Al0.2Ga0.8Sb's gap is around 0.94 eV.

Lu2CoGa8 is a metallic conductor, and has no gap.

Y2Fe14B is a metal, with no gap.

YFe4P12 is metallic, so its gap is 0 eV.

What is the gap of LaFe4Sb12? It has none, as it is a metal.

Diiron arsenide is a metallic conductor, and has no gap.